Table 1. Band gap of some solids
Material	E_g (eV)
ReO3	0
Zn(OH)F	3.6
Ti0.997V0.003O2	3.16
Hg(CNO)2	4.4
Ca0.98Mg0.02TiO3	3.44
Y3Ga5O12	6.6